The band gap is 1.7 eV for AgCd2GaSe4, 1.98 eV for Ga2GeSnSe6, 1.02 eV for CuIn0.88Ga0.12Se2, 1.6 eV for Sn2SbS1.8Se0.2I3, 1.03 eV for Hg0.316Cd0.684Se, 2.48 eV for NaInS0.5Se1.5, 1.87 eV for Nd4Se3O4, 3.7 eV for barium monoselenide (BaSe), 0 eV for tantalum(IV) selenide (TaSe2) and 0.1 eV for Hf0.3Ti0.7Se2.